CuBiSeCl2 is a semiconductor whose bandgap is about 1.33 eV. ZnLa2Se4 is a semiconductor whose bandgap is 1.86 eV.